Bandgap
- EuCo2P2: 0 eV
- Eu3Ag2Ge2Se8: 2.0 eV
- Eu(CdP)2: 1.23 eV
- K2EuSiSe5: 2.0 eV
- EuAu5: 0 eV
- C16H22Cl6F2N2Sn: 4.24 eV